| Compound | Band gap (eV) |
|---|---|
| KCeSiS₄ | 2.68 |
| CeBe₁₃ | 0 |
| Ce₂Te₃ | 1.2 |
| CeScO₃ | 2.91 |
| CeRu₄As₁₂ | 0.1 |
| CeFe₉Si₄ | 0 |
| CeIr₂Si₂ | 0 |
| Ce₃In | 0 |
| CeNi | 0 |
| CeCu₃Al₂ | 0 |